Bandgap
- K₇NbAs₄: 1.8 eV
- NiNb₂O₆: 2.2 eV
- GaNb₄S₈: 0.13 eV
- NbPS: 0 eV
- Nb₃Te: 0 eV
- Ag₂Nb₄O₁₁: 3.1 eV